Table 2. Energy gap of some solids
Material	Eg (eV)
CdCr₂Se₄	1.3
CrCl₃	3.0
Cr₂Ge₂Te₆	0.6
CrSBr	1.5
CrVO₄	2.6
CuSnCrS₄	0.9
Cr₂AlC	0
NiCr₂O₄	1.8
CrTaO₄	2.82
HgCr₂S₄	1.4